Tetratitanium heptaoxide (Ti4O7) exhibits a gap of approximately 0.25 eV.

Zn0.24Ga0.76N0.76O0.24 (E_g = 2.78 eV) is a semiconductor.

E_g(boron oxide (B2O3)) = 9.0 eV.

The gap of Ba2LaBiO6 (1.6 eV) is narrower than that of Li0.031Ni0.969O (3.84 eV).

Take the gap of Ti0.9688V0.0312O2 to be about 3.22 eV.

Ba3Sc1.5In0.5O5Cu2S2 is characterized by a gap of around 2.8 eV.

The valence and conduction bands of AlSnBO4 are separated by 3.73 eV.

Eu2CuO4 is a semiconductor with a gap of 1.7 eV.

How wide is the gap in lithium cobalt phosphate (LiCoPO4)? It's approximately 4.6 eV.